TlGaSnSe4
Bandgap: 1.95 eV

Tl2Sn(AsSe3)2
Bandgap: 1.08 eV

Cu2BaSnSe2S2
Bandgap: 1.63 eV

Cu2ZnSnS1.84Se2.16
Bandgap: 1.27 eV